Consider bismuth disulfide, which has a gap of 1.1 eV.

Take the gap of LaFS0.81Se0.19 to be around 2.53 eV.

Going from AgBi3S5 to Li2SnS3, the gap rises from 0.6 eV to 2.38 eV.

Consider Ba2SnS5, which has a gap of 2.38 eV.

GeV4S8 (F-43m) is characterized by a gap of around 0.3 eV.

The gap in thallium tetrathiophosphate (Tl3PS4) amounts to about 2.2 eV.

The gap of cadmium thiochromite (CdCr2S4) is 1.6 eV.

CsDyZnS3's gap is 3.84 eV.

Take the gap of Pb7S2Br10 to be 2.0 eV.